Researchers measured Sb (R-3m) and found that its elastic constant C66 is 34 GPa.
Researchers measured CaCO3 (R-3c) and found that its elastic constant C66 is 46 GPa.
When SnSe (Pnma, 300 K) is measured, the elastic constant C66 is 24 GPa.
When BaTiO3 (P4mm) is measured, the elastic constant C66 is 127 GPa.
When MoPbO4 (I41/a) is measured, the elastic constant C66 is 34 GPa.
When ZrO2 (P21/c) is measured, the elastic constant C66 is 126 GPa.
Researchers measured Mg2SiO4 (Imma) and found that its elastic constant C66 is 103 GPa.
Researchers measured Mg (P63/mmc) and found that its elastic constant C66 is 17 GPa.
When Ti (P6/mmm, 300 K) is measured, the elastic constant C66 is 44 GPa.